Table 3. Band gap of some solids
Material	$E_g$ (eV)
HfSe2	1.13
LiAsSe2	1.06
SnS0.83Se1.17	1.53
PbBi2Se4	0.32
Pb0.91Ge0.09Se	0.28
SnS1.2Se0.8	1.71
FeSe2	0.9
Li2Cd3(SeO3)4	4.88
CuAlGeSe4	2.25
CdLa2O2Se2	3.3